For Ba2DySbO6, the band gap is around 4.52 eV. Barium metaniobate's band gap is about 3.77 eV. The accepted value for the band gap of Ba3Ta2Se9 is about 1.6 eV. With a band gap of 1.28 eV, Ba3Zr2S7 is a semiconductor. Ba2MnO2Ag1.86Se2 has a band gap of around 1.18 eV. BaNbO2N's band gap is around 1.7 eV.